{"formula": "BaTiS3 (P63/mmc, powder): Highest pressure reached at room temperature, up to which BaTiS3 shows no new diffraction peaks and still indexes as a hexagonal perovskite with face-sharing TiS6 chains (a lower limit on its stability, not a transition pressure)", "source": "experimental", "value [GPa]": 157}
{"formula": "Li2W2O7 (P-1, powder): Hydrostatic pressure (compression, not biaxial strain) at which triclinic Li2W2O7 begins a structural phase transition, seen in its Raman lattice modes between 6.3 and 7.5 GPa", "source": "experimental", "value [GPa]": 6.3}
{"formula": "WS2 (P63/mmc, hexagonal layered 2H, 280 K): isostructural semiconductor-to-metal transition, from sign change of dR/dT", "source": "experimental", "value [GPa]": 22}
{"formula": "Fe2O3 (R-3c, powder, 1200 K): Pressure above which Cmcm (CaIrO3-type) Fe2O3 is the stable phase at 1200 K; it forms from the intermediate Rh2O3(II)-type or perovskite high-pressure phase, not directly from R-3c hematite", "source": "experimental", "value [GPa]": 59}
{"formula": "GeTe (R3m, powder): Pressure at which rhombohedral GeTe transforms to the NaCl-type phase on hydrostatic compression at room temperature, with no detectable volume jump", "source": "experimental", "value [GPa]": 3}
{"formula": "SiO2 (P42/mnm): Bulk modulus of the SiO6 octahedron in stishovite, from a Birch-Murnaghan fit to the octahedron's volume between 0 and 15 GPa", "source": "experimental", "value [GPa]": 342}
{"formula": "SnS2 (P-3m1, powder): Hydrostatic pressure at which SnS2, on compression, undergoes a reversible coupled structural and electronic transition, seen as a splitting of the Eg Raman mode and attributed by the authors to closure of the band gap", "source": "experimental", "value [GPa]": 33.4}
{"formula": "CaIrO3 (Cmcm): Volume compression up to about 8 GPa, as the zero-pressure bulk modulus K0 = -V dP/dV of a third-order Birch-Murnaghan fit (V0 = 226.38 Å3 per cell, K' = 2.3)", "source": "experimental", "value [GPa]": 181}
{"formula": "SiO2 (P41212, powder): Approximate hydrostatic pressure at which tetragonal alpha-cristobalite transforms to monoclinic cristobalite II on increasing pressure at room temperature (reversible, first-order)", "source": "experimental", "value [GPa]": 1.5}
{"formula": "Sn (I41/amd, beta-Sn to body-centered tetragonal gamma-Sn, 300 K): beta-Sn to bct gamma-Sn on compression at room temperature", "source": "experimental", "value [GPa]": 10.8}
{"formula": "CaTe (Fm-3m): Pressure above which CaTe (rock salt at ambient pressure), on static compression, takes the CsCl-type (B2) structure, reached through an intermediate state that appears at 25 GPa; reversible with small hysteresis", "source": "experimental", "value [GPa]": 33}
{"formula": "BiTeI (P3m1, powder, ambient layered phase to high-pressure phase II, 300 K): first structural transition", "source": "experimental", "value [GPa]": 9}
{"formula": "MoSe2 (R3m, powder): Bulk modulus of MoSe2 in the trigonal prismatic 2H phase (P63/mmc) at zero pressure, from a third-order Birch-Murnaghan fit to 35.9 GPa with K' = 11.6; the 2H phase's own value, not a difference from the R3m phase", "source": "experimental", "value [GPa]": 45.7}
{"formula": "MgTiO3 (R-3): Isothermal bulk modulus of the unit cell, -V dP/dV, from compression to at most 10 GPa; positive means the cell shrinks under pressure", "source": "experimental", "value [GPa]": 161}
{"formula": "BN (R3m): Elastic constant C33 of BN in the P63/mmc structure (hBN, AA' stacking) at room temperature; the value of that phase itself, not a difference from R3m", "source": "experimental", "value [GPa]": 27}
{"formula": "AlHO2 (Pmn21, powder): Axial modulus K0 of the 2.83 A chain axis (c in P21nm, a in standard Pmn21) in the 74% deuterated crystal, from a second-order Birch-Murnaghan fit to the cube of its length over 0 to 9.2 GPa; the linear compressibility is 1/(3 K0)", "source": "experimental", "value [GPa]": 214.6}
{"formula": "Hf (P6/mmm, hexagonal omega to bcc (beta), 300 K): omega to beta, earlier experiment", "source": "experimental", "value [GPa]": 72}
{"formula": "Zr (Im-3m, polycrystal): Pressure at which bcc (beta) Zr first appears from the hexagonal omega phase on quasi-hydrostatic compression in argon", "source": "experimental", "value [GPa]": 36}
{"formula": "ZrH2 (I4/mmm, powder): Highest hydrostatic pressure reached, up to which the tetragonal I4/mmm structure persists with no phase transition (a lower bound on its stability range, not a transition pressure)", "source": "experimental", "value [GPa]": 34.9}
{"formula": "In2Se3 (R3m, powder): Zero-pressure bulk modulus B0 = -V dP/dV of R3m α-In2Se3, from a Birch-Murnaghan fit (V0 = 407.9 A^3) to cell volume against pressure up to the transition near 0.8 GPa", "source": "experimental", "value [GPa]": 31}
{"formula": "ZnSe (P63mc): Elastic constant c44, in cubic axes, of ZnSe in the zinc-blende form instead of wurtzite (the zinc-blende value itself, not a difference)", "source": "experimental", "value [GPa]": 44.1}
{"formula": "BaFI (P4/nmm, powder, 295 K): Linear modulus along the a axis under hydrostatic pressure (not uniaxial stress), -dP/dln(a) at zero pressure, from a Murnaghan fit up to 34 GPa at room temperature; positive means a shrinks under compression (uncertainty 20 GPa)", "source": "experimental", "value [GPa]": 150}
{"formula": "HgS (P3221, powder): Pressure at which cinnabar transforms to the rock-salt structure on compression at room temperature, with no jump in volume", "source": "experimental", "value [GPa]": 21}
{"formula": "Ni (Fm-3m): Isothermal bulk modulus K0 = -V dP/dV at zero pressure (positive: volume shrinks under pressure), from a Vinet fit to the room-temperature volume of fcc Ni over 0-156 GPa, with V0 = 10.940 A^3/atom and K0' = 5.23", "source": "experimental", "value [GPa]": 176.7}